Band-gap energy
- ThPS: 0 eV
- Th3P4: 0.43 eV
- B4Rh4Th: 0 eV
- RhTh: 0 eV
- ThNi2Al3: 0 eV
- ThBe13: 0 eV